Another example is Na2BaSnS4, with a bandgap of 3.27 eV.

The bandgap of NaIn5S8 (2.4 eV) is narrower than that of Cs2NaScI6 (3.1 eV).

For K8Na3Tl13, the bandgap is zero.

With a bandgap of 2.38 eV, K2Na2Sn3S8 is a semiconductor.

The bandgap is 2.29 eV in Na2Ga2SnS6, against 1.57 eV in Li0.2Na0.8AsSe2.

$E_g$(Na3In2P3) = 1.27 eV.

With a bandgap of 3.87 eV, Na2SrSiS4 is a wide-gap material.

Na6CdS4 is characterized by a bandgap of 2.92 eV.